UPtGa is metallic, so its band gap is 0 eV.

U3Sb4Rh3 is metallic, so its band gap is 0 eV.

The valence and conduction bands of U3Ni3Sb4 are separated by about 0.27 eV.

UB2C is metallic, so its band gap is 0 eV.

The band gap of UNi2 is 0 eV, as it is metallic.

UO2 is a semiconductor with a band gap of 2.1 eV.

UGe2 is a metallic conductor, and has no band gap.

What is the band gap of UNi2Si2? It has none, as it is a metal.

USn3 is a metal ($E_g$ = 0 eV).

The band gap of UPb3 is 0 eV, as it is metallic.